Table 5. Band gap of some solids
Material	Eg (eV)
ZnEuGeS₄	2.26
ZnIn₂Te₄	1.4
Li₂ZnSnSe₄	2.0
Sr(ZnGe)₂	0
K₂ZnSe₂	3.4
Zn₄B₆O₁₃	5.8
LaZn	0
Na₆ZnSe₄	3.0
Ce₂Zn₁₇	0
K₂ZnS₂	3.9